Y2FeAl4Ge2 (I4/mmm, polycrystal) by measurement -> unit cell c = 19.6 Å
FeC6O8N14H20 (P-1, 120 K) by measurement -> unit cell 9.6 Å³ per atom
C13H14Cl2CoN2 (Imm2, 293 K) by measurement -> unit cell a = 11.69 Å, b = 12.71 Å, c = 4.42 Å, 10.3 Å³ per atom
TeVO4 (P21/c, beta, monoclinic zigzag chain, P21/c setting) by measurement -> unit cell a = 4.38 Å, b = 13.5 Å, c = 5.45 Å
C8H8ClN3S (P-1, 173 K) by measurement -> unit cell 11.3 Å³ per atom
C11H8ClN3O (P-1, 120 K) by measurement -> unit cell 10.4 Å³ per atom
TaO (Fm-3m) by measurement -> unit cell a = 4.38 Å, 10.5 Å³ per atom
CuC2N4H3S (P21/c, 296 K) by measurement -> unit cell 11.1 Å³ per atom
C4H4I2 (P-1, 90 K) by measurement -> unit cell a = 4.41 Å, b = 5.85 Å, c = 12.96 Å
SiB3 (Imma, 295 K) by measurement -> unit cell a = 8.39 Å, b = 12.57 Å, c = 6.21 Å
Si3Mo5 (I4/mcm) by measurement -> unit cell a = 9.62 Å, c = 4.9 Å, 14.2 Å³ per atom
Ta2GaNi3 (P63/mmc) by measurement -> unit cell a = 4.87 Å, c = 7.87 Å
C10H7O (P-1, 293 K) by measurement -> unit cell 10.1 Å³ per atom
Ba0.75Sr0.25TiO3 (P4mm) by measurement -> unit cell a = 3.98 Å, c = 3.99 Å
SiNi (Pnma) by measurement -> unit cell a = 5.17 Å, b = 3.34 Å, c = 5.6 Å, 12.1 Å³ per atom
TiAg (P4/mmm) by measurement -> unit cell a = 2.9 Å, c = 4.08 Å, 17.2 Å³ per atom
MgSiO3 (Pbca, powder, 293 K) by measurement -> unit cell b = 18.23 Å
EuZn5 (P6/mmm) by measurement -> unit cell a = 5.44 Å, c = 4.32 Å, 18.4 Å³ per atom
Cs4Hf3Se14 (C2/c, 153 K) by measurement -> unit cell 31.7 Å³ per atom
C9H8N2O (P21/c, 120 K) by measurement -> unit cell 9.5 Å³ per atom
MgNi3B2 (P6422) by measurement -> unit cell a = 4.88 Å, c = 8.79 Å
Gd2CuTe2(SO7)2 (P-1, 100 K) by measurement -> unit cell a = 5.19 Å, b = 7.88 Å, c = 8.15 Å
LiH9C4N2O5 (Pna21, 293 K) by measurement -> unit cell a = 7.28 Å, b = 6.96 Å, c = 15.19 Å, 9.2 Å³ per atom
As2O5 (P212121) by measurement -> unit cell a = 4.63 Å, b = 8.45 Å, c = 8.65 Å, 12.1 Å³ per atom
C7H8N2O (P21, 100 K) by measurement -> unit cell 9.5 Å³ per atom
CsUCrO6 (P21/c, 293 K) by measurement -> unit cell 17.0 Å³ per atom
LiCaPC2O6 (P21/c, 293 K) by measurement -> unit cell 12.0 Å³ per atom
Zr2CSe (P63/mmc, powder, 303 K) by measurement -> unit cell a = 3.46 Å, c = 12.51 Å
LaCrO2.72N0.28 (Pnma) by measurement -> unit cell a = 5.48 Å
TiFeBi0.8Nd0.2PbO6 (P4mm, 295 K) by measurement -> unit cell a = 3.91 Å, c = 4.1 Å
BaFeO2.5 (P21/c, powder, monoclinic vacancy-ordered perovskite, 300 K) by measurement -> unit cell a = 6.98 Å, b = 11.73 Å, c = 23.45 Å
K4Ti2PO4F9 (P21/c, 298 K) by measurement -> unit cell 15.6 Å³ per atom